Measured properties

[experimental] Co1.3Fe0.7CrGa (F-43m, quaternary Heusler, LiMgPdSn type, 300 K): unit cell = a = 5.78 Å
[experimental] Cs2UBr6 (Fm-3m, powder): unit cell = a = 11.07 Å
[experimental] Sc0.5Zr0.5Al3 (Pm-3m): unit cell = a = 4.092 Å
[experimental] Pd0.5Fe0.5 (Fm-3m, nanostructure): unit cell = a = 3.814 Å